SmZnAsO's bandgap is 1.9 eV. For Sr₂TiO₄, E_g = 3.52 eV. Bi₆Fe₂Ti₃O₁₈ (E_g = 2.5 eV) is a semiconductor. Sc₂O₃ has a bandgap of 6.0 eV. DyV₂BiO₈'s bandgap is about 2.66 eV. It takes 2.63 eV to lift an electron across the bandgap of BaCrO₄. MgBi₂O₆ is a semiconductor. Its bandgap is 1.8 eV. The accepted value for the bandgap of LiBO₂ is 7.56 eV. Sn(IO₃)₄ has a 3.96 eV bandgap. How wide is the bandgap in SrTa₂O₆ (orthorhombic)? It's 4.4 eV.